The band gap of chromia (Cr2O3) is 3.4 eV.

Take the band gap of Cr2Ge2Te6 to be about 0.6 eV.

Co4La3Sn13 has no band gap: it is a metal.

CeCo2Si2 is a metal, with no band gap.

U3Sb4Co3 has no band gap: it is a metal.

Cobalt diarsenide (CoAs2) has a 0.35 eV band gap.

E_g(cobalt diphosphide (CoP2)) = 0.34 eV.

For Ce2CoIn8, the band gap is zero.

Another example is cobalt titanate, with a band gap of around 2.25 eV.

YCo9Si4 has no band gap: it is a metal.